Cu0.59Ga0.575Ge0.42S2
Band gap: 2.41 eV

Zn0.05Cd0.95S
Band gap: 2.48 eV

Ba2SnS3F2
Band gap: 3.21 eV

CsHfCuS3
Band gap: 1.7 eV

Tl4GeS4
Band gap: 2.1 eV

Ba5In4Te4S7
Band gap: 2.13 eV